Laboratory data

In the laboratory, NaAuF4 (I4/mcm, powder) shows a unit cell of a = 5.64 Å, c = 10.49 Å.
According to lab measurements, CdH6C4S4O2 (C2/c, 123 K) has a unit cell of 13.21 Å³ per atom.
According to lab measurements, Ca0.1Sr0.9TiGeO5 (P21/c, 298 K) has a unit cell of a = 6.769 Å.
In the laboratory, Nb0.1Ta0.9S2 (R3m, 3-layer polytype) shows a unit cell of a = 3.337 Å, c = 17.88 Å.
According to lab measurements, K2Zn3Se4 (P2/c, powder, 300 K) has a unit cell of a = 7.451 Å, b = 5.918 Å, c = 11.354 Å.
In the laboratory, BiOBr0.75I0.25 (P4/nmm) shows a unit cell of a = 3.944 Å, c = 8.489 Å.
According to lab measurements, Co3Ag2P4O14 (P-1) has a unit cell of 11.50 Å³ per atom.
In the laboratory, RbMgCO3F (P-62m, 293 K) shows a unit cell of a = 9.016 Å, c = 3.94 Å, 13.21 Å³ per atom.